CdSnSCl2 has a 2.87 eV band gap.

Going from Cd0.95Mn0.05Te to Pb0.9Cd0.1I2, the band gap rises from 1.66 eV to 2.4 eV.

For CaCd2P2, the band gap is around 1.58 eV.